As measured, CaLaFe2O6 (P-1) is found to have a unit cell of 12.11 Å³ per atom.

BaCrSi4O10 (P4/ncc) was studied experimentally, and its unit cell equals a = 7.531 Å, c = 16.052 Å.